Laboratory data

Q: What unit cell has been measured for FeSbS (P21/c)?
A: a = 6.049 Å, b = 5.934 Å, c = 6.051 Å.

Task: give the experimental result for Ba3Zr2S7 (P42/mnm, 153 K).
Answer: unit cell a = 7.056 Å, c = 25.371 Å, 26.32 Å³ per atom